PuRh₂ is a metal, with no band gap. The band gap of PuP is 0 eV, as it is metallic. PuAl₂ has no band gap: it is a metal. PtSb is a metal (E_g = 0 eV). For MnPt, the band gap is zero. Pt₃Y₇ has no band gap: it is a metal. Pb₄Pt is metallic, so its band gap is 0 eV. What is the band gap of Al₂Pt? It has none, as it is a metal. PtSn is a metallic conductor, and has no band gap. PtTh is metallic, so its band gap is 0 eV.